ZnSe0.91Te0.09
Band gap: 2.42 eV

SrZn2P2
Band gap: 1.7 eV

ZnCd3O4
Band gap: 2.8 eV

LiZnN
Band gap: 1.98 eV

LaMgZn2
Band gap: 0 eV

CsZnLaTe3
Band gap: 2.12 eV

CsZnAgS2
Band gap: 2.12 eV

LiZnAs
Band gap: 1.51 eV

CsGdZnS3
Band gap: 3.7 eV

Ba1.25Sr0.75ZnWO6
Band gap: 3.34 eV